Band gap
- Cd0.9432Zn0.0568Te: 1.55 eV
- AgBiTe₂: 0.3 eV